composition & method & ordered moment [μB] \\
\hline
NdMnAsO (P4/nmm, powder, tetragonal ZrCuSiAs type, for Mn) & experiment & 3.6 \\
Nd3TiSb5 (P63/mcm, by neutron diffraction, on a powder, for Nd) & experiment & 2.1 \\
Mn(CrS2)2 (Fd-3m, powder, for Mn, 4.2 K) & experiment & 4.7 \\
Co(C2N3)2 (Pnnm, powder, for Co) & experiment & 2.7 \\
NbMnP (Pnma, for Mn) & experiment & 1.2 \\
VFeMoO7 (P-1, at 4 K, by neutron diffraction, for Fe) & experiment & 4 \\
NdFeO3 (Pnma, powder, for Fe, 43 K) & experiment & 4.6 \\
Co3O4 (Fd-3m, for Co²⁺ on the tetrahedral site, at 4.2 K, by neutron diffraction, for Co) & experiment & 3.3 \\
NdSiRu (P4/nmm, by neutron diffraction, for Nd) & experiment & 2.8 \\
DyCu1.8Ni0.2Si2 (I4/mmm, for Dy) & experiment & 6 \\
Nd2NiIrO6 (P21/c, powder, monoclinic ordered double perovskite, for Ir, 1.5 K) & experiment & 0.37 \\
HoCu2Si2 (I4/mmm, powder, for Ho, 4.2 K) & experiment & 8.2 \\